TlSn₂I₅ is a semiconductor. Its band gap is 2.14 eV.

Pb₅S₂I₆ and TlI have band gaps of 1.8 and 2.8 eV, respectively.

C₂H₈CdI₂N₄S₂ is a wide-gap material whose band gap is 3.83 eV.